[experimental] AlFe2B2 (Cmmm, powder, orthorhombic AlFe2B2 type): saturation moment per atom = 0.5 μB
[experimental] PuSb (Fm-3m, 5 K): saturation moment per atom = 0.34 μB
[experimental] Cs2AgF4 (Cmce): saturation moment per atom = 0.1286 μB
[experimental] Ni5Mn3InGa (Fm-3m, 6 K): saturation moment per atom = 1.15 μB
[experimental] TiAl0.5Si0.5Co2 (Fm-3m, 5 K): saturation moment per atom = 0.3 μB
[experimental] NaCrSe2 (R-3m, 2 K): saturation moment per atom = 0.75 μB
[experimental] Y2Mn2O7 (Fd-3m, powder, 5 K): saturation moment per atom = 0.4818 μB
[experimental] CeSb2Au (P4/nmm, along c): saturation moment per atom = 0.41 μB
[experimental] GdNi3 (R-3m, polycrystal, 2 K): saturation moment per atom = 1.655 μB
[experimental] NdOs4Sb12 (Im-3, filled skutterudite, LaFe4P12-type): saturation moment per atom = 0.1018 μB
[experimental] Nd3Co11B4 (P6/mmm): saturation moment per atom = 0.6778 μB
[experimental] HoFe5Al7 (I4/mmm, 2 K): saturation moment per atom = 0.1538 μB